Table 6. Band gap of some solids
Material	E_g (eV)
K2Hg3Ge2S8	2.7
Cu2BaSnSe3S	1.55
manganese gallium sulfide	3.47
titanium trisulfide	1.07